Laboratory data

composition & method & value [% decrease] \\
\hline
Sc(Al2Fe)4 (I4/mmm, powder): Approximate fall of the low-temperature ordered Fe moment (positive = decrease) when excess Sc replaces 2.5% of the Fe on the 8f site (Sc-on-Fe antisites, Sc1.1Fe3.9Al8), relative to nominally stoichiometric polycrystalline ScFe4Al8: from 1.08 to 0.87 muB per Fe & experiment & 20 \\